Laboratory data

By experiment, one obtains for As2PdO6 (P-31m, at 5 K, by neutron diffraction, on a powder, for Pd) an ordered moment of 1.92 μB.
By experiment, one obtains for Ce4Sb3 (I-43d, roughly, at 2 K, by neutron diffraction, for Ce) an ordered moment of 1.24 μB.
Measurements on USb (Fm-3m, for U) yield an ordered moment of 2.85 μB.
By experiment, one obtains for FeF3 (Fd-3m, by neutron scattering, for Fe) an ordered moment of 3.32 μB.
Measurements on Co(C2N3)2 (Pnnm, powder, for Co) yield an ordered moment of 2.67 μB.
Measurements on FePt (P4/mmm, for Fe) yield an ordered moment of 2.8 μB.
Measurements on NpNi2 (Fd-3m, powder, for Np, 5 K) yield an ordered moment of 1.2 μB.
By experiment, one obtains for Cr4FeCuS8 (F-43m, powder, for Cr) an ordered moment of 2.7 μB.
Measurements on CrFeAs (P-62m, for Cr, 2.5 K) yield an ordered moment of 1.38 μB.
Measurements on ErFeO3 (Pnma, powder, for Er, 1.25 K) yield an ordered moment of 5.8 μB.
By experiment, one obtains for CaV2O4 (P21/c, low-temperature monoclinic distorted CaFe2O4 type, for V, 4.2 K) an ordered moment of 1.3 μB.
By experiment, one obtains for MnO2 (P42/mnm, for Mn) an ordered moment of 2.34 μB.
By experiment, one obtains for NpAl3 (Pm-3m, polycrystal, for Np) an ordered moment of 1.3 μB.
By experiment, one obtains for Ni2Mo3O8 (P63mc, hexagonal, polar honeycomb M2Mo3O8 type, for Ni, 2 K) an ordered moment of 1.47 μB.
Measurements on SrCo1.8Ni0.2As2 (I4/mmm, for Co, 2 K) yield an ordered moment of 0.167 μB.
By experiment, one obtains for Eu0.95Fe4Sb12 (Im-3, for Eu, 4.9 K) an ordered moment of 7.2 μB.